Energy gap
- K2Sn2S5: 2.36 eV
- K2SbF2Cl3: 4.01 eV
- KHgAs: 0.14 eV
- KC8: 0 eV
- KCu4S2Te: 0 eV
- KPb2Br5: 4.12 eV
- KIO3: 4.02 eV
- K4Hf3Se14: 2.02 eV
- KOs2O6: 0 eV
- KAg3Se2: 1.0 eV